For SrRuO3, the gap is zero.

ZrSiO4 has a wider gap (6.5 eV) than CsH3(SeO3)2 (4.77 eV).

PbHfO3 is a wide-gap material. Its gap is approximately 3.4 eV.

Pr4Se3O4 has a 1.87 eV gap.

La2Co2Se2O3 has a gap of approximately 1.4 eV.